How wide is the band gap in MnTe? It's approximately 1.3 eV.

The band gap of Cs₂MnP₂Se₆ is around 2.19 eV.

La₂Mn₂Se₂O₃ is a semiconductor. Its band gap is 1.38 eV.

Mn0.47Zn0.53SiN2 has a 3.8 eV band gap.